Some typical values of the energy gap are 0.8 eV for CdGa4Sb4Te, 2.25 eV for CsSbS6, 0.24 eV for Mg3Sb1.2Bi0.8, 0.17 eV for Sb1.97Cr0.03Te3, 2.22 eV for antimony sulfide bromide (SbSBr), 0.16 eV for chromium diantimonide, 2.34 eV for TlSbP2S6, 0.41 eV for BaMn2Sb2, 0.95 eV for Cu3SbSe3 and 0.62 eV for Si2Sb2Te5.